## MnS2 (Pa-3): Pressure at which pyrite MnS2 begins to transform on compression (lower end of the quoted 12.3-16.8 GPa range; pyrite is the stable form below it) to a phase assigned as marcasite (Pnnm) in 1985-86. Later work reassigned the high-pressure phase as arsenopyrite type (P21/c), a Mn-dimerised distortion of marcasite
Experimental results
value: 12.3 GPa

## B (R-3m, 293 K): Zero-pressure bulk modulus describing how the cell volume of beta-rhombohedral boron (not the alpha form) shrinks under pressure up to 102 GPa at 293 K (third-order Birch-Murnaghan fit, K' = 3.4)
Experimental results
value: 183 GPa

## C (Fd-3m): In-plane elastic constant C11 of carbon as hexagonal graphite (layered sp2, P63/mmc) instead of cubic diamond, at room temperature. This is graphite's own value, not a difference
Experimental results
value: 1109 GPa

## GaCuO2 (R-3m, 3-layer polytype): Pressure at which the irreversible phase transition out of the delafossite structure of CuGaO2 is complete on compression (±2 GPa)
Experimental results
value: 28 GPa

## C18H12 (C2/c): Approximate pressure on compression at which chrysene's Raman modes change in frequency shift and intensity, attributed to a change of molecular packing; X-ray diffraction shows the ambient crystal structure persisting through it to at least 20.2 GPa
Experimental results
value: 6.6 GPa

## InSe (R3m, 3-layer polytype, powder, 295 K): Approximate pressure at which layered γ-InSe transforms to the rock-salt phase on compression at room temperature
Experimental results
value: 10 GPa

## Sb2O3 (Pccn, powder, orthorhombic beta (valentinite), 300 K): beta to distorted orthorhombic beta (isostructural), on compression
Experimental results
value: 7.5 GPa

## Cr2N (P-31m): Volume compression of Cr2N under pressure, given as the zero-pressure bulk modulus K0 = -V dP/dV (positive: the cell shrinks as pressure rises), from a third-order Birch-Murnaghan fit with K0' = 2.0(2.0); uncertainty 23 GPa
Experimental results
value: 275 GPa

## Bi2Se3 (C2/m, powder): Zero-pressure bulk modulus B0 from a Birch-Murnaghan fit to volume against pressure of monoclinic C2/m beta-Bi2Se3, measured between about 10 and 20 GPa at room temperature (B0' fixed at 4.5, V0 = 529 A^3 per cell of 4 formula units)
Experimental results
value: 66 GPa

## Si3N4 (P63/m, powder): Approximate onset pressure of the reversible, first-order transition of beta-Si3N4 (P63/m) to delta-Si3N4 on compression at room temperature (the same paper also puts the transition at 35-36 GPa)
Experimental results
value: 34 GPa

## BaTiS3 (P63/mmc, powder): Bulk modulus B0 of hexagonal BaTiS3, from a third-order Birch-Murnaghan fit (B0' = 4.1) to the fall of the unit-cell volume with pressure at room temperature; uncertainty 2.9 GPa
Experimental results
value: 55.4 GPa

## CdTe (P63mc, powder, 294 K): Zero-pressure isothermal bulk modulus of CdTe in the zinc-blende structure (the modulus itself, not a difference from wurtzite), from a Murnaghan fit between 0.4 and 3.1 GPa with K0' = 2.7
Experimental results
value: 44.8 GPa

## LaTe (Fm-3m): Approximate applied pressure (compression of the whole volume, not biaxial strain) at which rock-salt (B1) LaTe transforms to the CsCl (B2) structure
Experimental results
value: 7 GPa

## Si (Fd-3m, diamond (Si-I), 300 K): onset of Si-I to Si-II (beta-tin) and Si-XI (Imma) on compression
Experimental results
value: 13.1 GPa

## Bi2Se3 (R-3m, powder): Zero-pressure axial modulus of the hexagonal c axis under hydrostatic pressure, from a Birch-Murnaghan fit of c cubed against pressure with fitted B0' = 9; c shrinks, with initial d ln c/dP = -1/(3 B0). Room temperature
Experimental results
value: 26 GPa